CaTaO₂N has a band gap of around 2.4 eV.

Li₃CaMnN₃ is characterized by a band gap of approximately 1.19 eV.

Ca₃Ge₁₃Rh₄ is a metal ($E_g$ = 0 eV).

The band gap in CaIrO₃ amounts to 0.34 eV.

CaI₂ exhibits a band gap of 6.0 eV.

The band gap of CaSb₂ is 0 eV, as it is metallic.